The band gap in DyOBr amounts to 5.41 eV. Consider rubidium germanium bromide, which has a band gap of about 2.74 eV. Cs₂TiI₂Br₄ is known to have a band gap of around 1.38 eV. TlPb₂Br₃I₂ is known to have a band gap of 2.53 eV. It takes 3.4 eV to lift an electron across the band gap of CsPb₂Br₅. Take the band gap of potassium bromide (KBr) to be about 7.4 eV. For BiBr0.5I0.5, Eg = 0.1 eV. Take the band gap of plumbous bromide to be 4.23 eV. Going from CsSnBr2.01Cl0.99 to rubidium bromide (RbBr), the band gap rises from 2.1 eV to 7.4 eV.